What is the forbidden gap of ZnIn2Te4? It is 1.4 eV. SnSe0.7Te0.3 has a forbidden gap of 0.64 eV.